CdSiP2
Bandgap: 2.2 eV

Ge0.8Si0.2
Bandgap: 0.86 eV

Sr2Si5N8
Bandgap: 4.68 eV

Y3Si5N9O
Bandgap: 4.0 eV

Ag8SiSe6
Bandgap: 0.97 eV

LaRu2Si2
Bandgap: 0 eV

Mn5Si3
Bandgap: 0 eV

SiC (α)
Bandgap: 3.0 eV

SiHO0.14
Bandgap: 2.47 eV

W3Si
Bandgap: 0 eV